Take the bandgap of BiSI to be 1.63 eV. The conduction band of Cs₂PbI₂Cl₂ lies approximately 3.04 eV above its valence band. Another example is Ag₃SI (β), with a bandgap of approximately 1.11 eV. SbI₃ is a semiconductor whose bandgap is 2.3 eV. Ag0.65Bi0.45I2's bandgap is approximately 1.5 eV. Cs₂TiI₆ is a semiconductor. Its bandgap is 1.02 eV. Ho₂O₃ is an insulator whose bandgap is around 5.3 eV. HoNiSb (E_g = 0.15 eV) is a narrow-gap material. For Ho, the bandgap is zero. HoNi0.92Sb exhibits a bandgap of 0.15 eV.